Table 2. Band gap of some solids
Material	Eg (eV)
Cs2Nb4O11	3.7
sodium metaantimonate (NaSbO3)	3.6
Bi2O3 (α)	2.85
LaOCuS	3.1
Al0.2Ga1.8O3	4.79
Tm(IO3)3	4.1